compound & method & value [monolayers] \\
\hline
Co (Fm-3m, film, (111) face): Approximate thickness above which hcp stacking takes over from fcc in a Co(111) film grown layer by layer on Cu(111); thinner films are mainly fcc & experiment & 6 \\